What is the band gap of Ni0.3333TiS2? It has none, as it is a metal.

The accepted value for the band gap of Sr2Ni0.8Zn0.2TeO6 is about 3.76 eV.

For nickel, the band gap is zero.

Sr4Sc2O6Ni2P2 is a metal ($E_g$ = 0 eV).

For Ni2Mo3O8, the band gap is approximately 1.7 eV.

Yb2Ni12As7 is a metal, with no band gap.

LuNiAl is metallic, so its band gap is 0 eV.

Trinickel boride (Ni3B) is a metallic conductor, and has no band gap.

Another example is DyNiSb, with a band gap of approximately 0.13 eV.

NiHf2 is a metal ($E_g$ = 0 eV).